Band gap
- Ba₂As₂S₅: 2.02 eV
- trizinc diarsenide (Zn₃As₂): 0.93 eV
- RuAsS: 1.2 eV
- K₃Sm(AsS₄)₂: 2.2 eV
- magnesium arsenide: 2.6 eV
- CeAu₂Si₂: 0 eV